Tl3TaS4 has a 2.6 eV energy gap. TaBe12 has no energy gap: it is a metal. Ta7Fe3B8 is a metallic conductor, and has no energy gap. What is the energy gap of Ta3Rh? It has none, as it is a metal.